| Compound | $E_g$ (eV) |
|---|---|
| RuS1.95 | 1.36 |
| ZrRuSi | 0 |
| LuRu₂ | 0 |
| Ru | 0 |